(NH4)2PtI6
Band gap: 1.36 eV

PtTe
Band gap: 0 eV

rubidium hexaiodoplatinate(IV) (Rb2PtI6)
Band gap: 1.33 eV

yttrium platinum antimonide
Band gap: 0.16 eV

NdPt3Si
Band gap: 0 eV

platinum manganese
Band gap: 0 eV

Ce3Pt3Sb4
Band gap: 0.08 eV

Pb4Pt
Band gap: 0 eV

UPt2Ge2
Band gap: 0 eV

PtSn
Band gap: 0 eV